The energy gap in Ba₃Fe₂O₅Cu₂S₂ amounts to 1.03 eV.

For Cu₃GdS₃, $E_g$ = 1.62 eV.

For MgCu₂, the energy gap is zero.

With an energy gap of approximately 2.15 eV, Cu₃TiO₄ is a semiconductor.

Cu3NbS3.2Se0.8 is a semiconductor whose energy gap is about 2.43 eV.

The conduction band of Cu1.97Zn0.98Ge0.09Si0.93Se4 lies about 2.04 eV above its valence band.

The conduction band of CsCu₅Se₃ lies 1.4 eV above its valence band.

How wide is the energy gap in CsCuS₆? It's 2.2 eV.

CuNbN₂ is characterized by an energy gap of 1.3 eV.

Cu₄SnS₄ has an energy gap of approximately 0.92 eV.